{"formula": "LaCuO3 (R-3c, film, 295 K): Approximate room-temperature electrical conductivity (inverse resistivity) of a pseudocubic (110) LaCuO3 film under -1.3% biaxial in-plane epitaxial strain (negative is compressive; not uniaxial along [0001]). It conducts better than films at -0.2% and +0.8%, which the authors ascribe partly to fewer oxygen vacancies", "source": "lab-measured", "value [1e5 1/(Ohm cm)]": 1.5}